RbI exhibits a band gap of about 6.1 eV. RbHfCuSe₃ and Rb₄GeP₄Se₁₂ have band gaps of 1.2 and 2.0 eV, respectively. Rb₃Sb₂Br₉ has a wider band gap (2.48 eV) than RbSb (0.88 eV). With a band gap of 2.74 eV, RbGeBr₃ is a semiconductor.